Some typical values of the gap are 3.8 eV for NdGaO3, 0 eV for GaZr2, 1.82 eV for CuGa3Se5, 1.92 eV for Ga0.90In0.10Se, 0 eV for Ga4Fe3, 1.79 eV for In1.2Ga0.8HgSe4, 2.84 eV for CuAl0.5Ga0.5O2, 0.7 eV for GaSb, 0.58 eV for Ga0.878In0.122As0.113Sb0.887 and 2.44 eV for Tb4GaSbS9.